Experimental results

According to lab measurements, Te (P3121) has an elastic constant C14 of 12.38 GPa. In the laboratory, K3NaCr2O8 (P-3m1, 295 K) shows an elastic constant C14 of 2.9 GPa. According to lab measurements, MgCO3 (R-3c) has an elastic constant C14 of -20.1 GPa. According to lab measurements, Ca3TaGa3(SiO7)2 (P321) has an elastic constant C14 of 0.5 GPa.